| Compound | $E_g$ (eV) |
|---|---|
| BaZr0.999Bi0.001O3 | 4.9 |
| ZrSiO₄ | 6.5 |
| Zr₂Ir | 0 |
| ZrN | 0 |
| ZrGe | 0 |
| EuZrS₃ | 1.09 |